V3Sb2 is metallic, so its band gap is 0 eV.

It takes approximately 2.1 eV to lift an electron across the band gap of ferric vanadate.

How wide is the band gap in PbVO3Cl? It's 2.25 eV.

What is the band gap of V3Ni? It has none, as it is a metal.